Reported measurements

According to lab measurements, La11Pd4In9 (Cmmm, polycrystal, 295 K) has a resistivity of 115 μΩ cm.

In the laboratory, LaCoPO (P4/nmm, polycrystal, 60% dense, 300 K) shows a resistivity of 250 μΩ cm.

In the laboratory, EuNiGe3 (I4mm, polycrystal, 265 K) shows a resistivity of 44.3 μΩ cm.

According to lab measurements, Cd (P63/mmc, in the basal plane, 273 K) has a resistivity of 6.35 μΩ cm.

In the laboratory, LaNi8.6Si4.4 (I4/mcm, 290 K) shows a resistivity of 156.3 μΩ cm.

In the laboratory, Ba2YCu3O7 (Pmmm, film, 200 nm, in the basal plane, 300 K) shows a resistivity of 185 μΩ cm.

In the laboratory, TiN (Fm-3m, film, 62 nm, cubic, 295 K) shows a resistivity of 22 μΩ cm.

In the laboratory, EuSi2 (I41/amd, film, 56 nm, in the basal plane, 295 K) shows a resistivity of 37 μΩ cm.